Some typical values of the energy gap are 1.2 eV for RhAsS, 1.2 eV for IrSi₃As₃, 0 eV for La₄As₃, 0.72 eV for Ga0.5In0.5As, 0.93 eV for Zn₃As₂ and 0 eV for NbAs₂.